With a bandgap of approximately 2.3 eV, CaSnN2 is a semiconductor. Another example is Sr2SnS5, with a bandgap of 2.38 eV. K2BaSnS4 is a wide-gap material with a bandgap of 3.09 eV. SnB2O3F2 is an insulator whose bandgap is 5.1 eV. SnS1.6Se0.4 (Eg = 1.9 eV) is a semiconductor. The conduction band of La2SnSe5 lies 1.65 eV above its valence band.